| Crystal | $E_g$ (eV) |
|---|---|
| AgBiSe2 | 0.6 |
| Cs2NaBiCl6 | 3.42 |
| Cs3(Sb0.43Bi0.57)2Br9 | 2.11 |
| Sr0.5Rb0.5BiO3 | 0 |
| ErV2BiO8 | 2.63 |
| Si3(BiO3)4 | 4.35 |
| SrPt2Bi2 | 0 |
| AgBiI4 | 1.72 |
| Bi2Te3 | 0.15 |
| BiOBr0.875I0.125 | 2.0 |